EuCuAs has no band gap: it is a metal. The accepted value for the band gap of CsCuZrS3 is approximately 1.42 eV.